Some typical values of the band gap are 8.7 eV for dimagnesium silicate, 0 eV for CeMg3, 0 eV for LaMgZn2, 0.78 eV for magnesium silicide (Mg2Si), 0 eV for MgMo6S8, 0.28 eV for Mg3Sb1.5Bi0.5, 2.4 eV for MgZn3Te4, 1.9 eV for magnesium heptaboride (MgB7), 2.53 eV for Na4MgGe2Se6 and 0 eV for TlMg.